Values from experiment

| composition | unit cell, experimental |
|---|---|
| Nd2Si2O7 (P212121) | a = 5.394 Å, b = 8.72 Å, c = 12.95 Å, 13.84 Å³ per atom |
| CaN6 (Fddd) | a = 5.954 Å, b = 11.036 Å, c = 11.331 Å |
| MnGeCoNi (Fm-3m) | a = 5.78 Å |
| Ni (Im-3m, film, 3.5 nm) | a = 2.82 Å |
| CaBiAu (F-43m) | a = 6.851 Å, 26.80 Å³ per atom |
| CaUP2O8 (Pnma) | a = 13.926 Å, b = 6.958 Å, c = 6.136 Å, 12.39 Å³ per atom |
| LuZrSb (I4/mmm, powder) | c = 15.952 Å |
| ZrPt8 (I4/mmm, polycrystal) | a = 8.413 Å, c = 3.955 Å |